Ti3AlC2 is a metallic conductor, and has no forbidden gap. For Pu2C3, the forbidden gap is zero.